Er(FeGe)2 is a metallic conductor, and has no energy gap.

ErB4Rh4 is metallic, so its energy gap is 0 eV.

ErPdSb exhibits an energy gap of 0.28 eV.

Dy2O3 is known to have an energy gap of 5.0 eV.

For Dy4O4Se3, $E_g$ = 1.32 eV.

CsDyZnS3 is a wide-gap material whose energy gap is approximately 3.84 eV.